By experiment, one obtains for NpCo2 (Fd-3m, powder, for Np, 5 K) an ordered moment of 0.5 μB.
By experiment, one obtains for CeInCu2 (Fm-3m, for Ce) an ordered moment of 0.4 μB.
By experiment, one obtains for LaMn2Si2 (I4/mmm, for Mn, 2 K) an ordered moment of 2.4 μB.
Measurements on MnCuSb (F-43m, at a low temperature, by neutron diffraction, on a powder and a single crystal, for Mn) yield an ordered moment of 3.9 μB.
By experiment, one obtains for Sr2Mn3As2O2 (I4/mmm, powder, for Mn, 4 K) an ordered moment of 3.5 μB.
Measurements on Fe2GeO4 (Fd-3m, the largest amplitude of a modulated moment, at 1.8 K, by neutron diffraction, on a powder, for Fe) yield an ordered moment of 4.05 μB.
Measurements on MnNi0.15Cu0.85Sb (F-43m, for Mn, 1.5 K) yield an ordered moment of 3.75 μB.
Measurements on Pr(MnGe)2 (I4/mmm, for Mn, 10 K) yield an ordered moment of 3.23 μB.
Measurements on CeAlPd (P-62m, roughly, on the two thirds of the atoms that order, at a low temperature, by neutron diffraction, for Ce) yield an ordered moment of 1.7 μB.
By experiment, one obtains for Nd2CuO4 (I4/mmm, for Cu, 78 K) an ordered moment of 0.4 μB.
Measurements on BiFeO3 (R3c, rhombohedrally distorted perovskite, for Fe) yield an ordered moment of 4.11 μB.
By experiment, one obtains for USeO (P4/nmm, at 4.2 K, for U) an ordered moment of 2.21 μB.
Measurements on YbMnO3 (P63cm, on the 4b site, the larger of two, at 1.5 K, by neutron diffraction, on a powder, for Yb) yield an ordered moment of 1.77 μB.
By experiment, one obtains for NdP (Fm-3m, powder, for Nd) an ordered moment of 1.83 μB.
By experiment, one obtains for NpNi2 (Fd-3m, at a low temperature, for Np) an ordered moment of 1.2 μB.